The bandgap in Y4Ti(SeO)4 amounts to 0.32 eV. Diyttrium trichloride is a semiconductor. Its bandgap is approximately 1.14 eV. Y2I2C2 is a metal, with no bandgap. Eg(MgY6Si2S14) = 2.26 eV. Yttrium orthoniobate (YNbO4) is a wide-gap material whose bandgap is 4.4 eV. Take the bandgap of SrY2S4 to be 3.1 eV.